Reported measurements

| formula | unit cell, experimental |
|---|---|
| VS (P63/mmc) | a = 3.36 Å, c = 5.81 Å, 14.2 Å³ per atom |
| UIr (P21) | 20.6 Å³ per atom |
| C9H10N5O5Zn (C2/c, 291 K) | 10.2 Å³ per atom |
| KFe2S3 (Cmcm, powder) | a = 9.04 Å, b = 11.03 Å, c = 5.42 Å |
| C6H14O5NCl (P21, 295 K) | 8.7 Å³ per atom |
| BaNi2As1.934P0.066 (I4/mmm, 295 K) | a = 4.14 Å, c = 11.64 Å |
| CdAu (P2/m) | 18.1 Å³ per atom |
| CsZrCuSe3 (Cmcm, 153 K) | b = 15.84 Å |
| BaDy2CoO5 (Immm) | a = 3.75 Å, b = 5.8 Å, c = 11.51 Å |
| BaMo4P2O16 (I-42m) | a = 7.47 Å, c = 11.16 Å, 13.6 Å³ per atom |
| GdScO3 (Pnma) | a = 5.74 Å, b = 7.93 Å, c = 5.48 Å, 12.5 Å³ per atom |
| Cs3BiP4PbO14 (P212121, 293 K) | a = 9.42 Å, b = 9.73 Å, c = 17.53 Å, 17.5 Å³ per atom |
| SnRu2C5Cl6O5 (P21/c) | 22.3 Å³ per atom |
| Tl3IrN6O12 (Fm-3m) | a = 10.73 Å, 14.0 Å³ per atom |
| K2ZnBr4 (P21, 144 K) | 32.6 Å³ per atom |
| ThSe (Fm-3m) | a = 5.89 Å |
| Gd2Hf2O7 (Fd-3m, powder, ordered cubic pyrochlore) | a = 10.5 Å |
| SnH16C4I4N2O2 (P21/c, 296 K) | 13.9 Å³ per atom |
| EuZn2P2 (P-3m1, powder, 15 K) | a = 4.08 Å, c = 6.98 Å |
| NaH10C5SNO4 (P21/c, 100 K) | 9.3 Å³ per atom |
| NaCdAs (Pnma) | a = 7.58 Å, b = 4.47 Å, c = 8.04 Å, 22.7 Å³ per atom |
| NaFeAs (P4/nmm) | c = 7.03 Å |
| CuBr2 (C2/m) | a = 7.21 Å, b = 3.47 Å, c = 7.05 Å |
| KAsF6 (R-3m) | a = 7.35 Å, c = 7.24 Å, 14.1 Å³ per atom |